What is the gap of BaCdGeS4? It is 2.58 eV. CdTiO3 is characterized by a gap of 2.8 eV. With a gap of 2.6 eV, CsCdGdSe3 is a semiconductor. The valence and conduction bands of CdBr2 are separated by about 4.5 eV. How wide is the gap in CdP2? It's 2.02 eV. How wide is the gap in Cd5Te4Se? It's about 1.43 eV. Eg(Cs2CdGe3Se8) = 2.49 eV. For EuCdGeSe4, the gap is about 2.25 eV. The gap is 1.58 eV in Cd0.877Zn0.123Te, against 1.0 eV in CdAs2.